Table 3. Energy gap of some solids
Material	Eg (eV)
SrPd3O4	0.22
Sr2MgMoO6	2.7
SrPt2	0
SrGa2O4	4.7
(TaSe4)2I	0.26
GaTaO4	4.61